composition, source, value [1e-3 1/GPa]
"CdCO3 (R-3c, powder, 295 K): Mean linear compressibility of the hexagonal c axis, -d(c/c0)/dP, over 0 to 7.3 GPa at room temperature (positive means c shrinks under pressure); second of two runs, with c0 from the recovered sample", measured, 6.21
"YNi2B2C (I4/mmm, 295 K): Linear compressibility along the c axis, -(1/c) dc/dP, at room temperature, from lattice parameters measured up to 12 GPa (positive means that c shrinks under pressure)", measured, 2.2
"ZrN (Fm-3m): Initial relative pressure shift d ln(frequency)/dP of the lowest acoustic peak (179 cm-1 at 0.2 GPa) in the density-of-states-like Raman spectrum of ZrN (positive: stiffens under compression; data to 32 GPa, no pressure medium)", measured, 3.7
"Cr (Im-3m): Relative change of the lattice constant of Cr with hydrostatic pressure, (1/a0)(da/dP), below 8 K and up to about 6.7 GPa; negative means contraction under pressure", measured, -1.76